Band-gap energy
- AuMn: 0 eV
- YbMnO₃: 1.35 eV
- Zn0.51Mn0.49Ga2Se4: 2.38 eV
- La₂MnNiO₆: 1.4 eV
- MnCd₄Te₅: 1.72 eV
- AgMnO₂: 1.43 eV
- GdMnO₃: 1.2 eV
- LaMnPO: 1.0 eV
- MnAs: 0 eV
- NaMnPO₄: 5.18 eV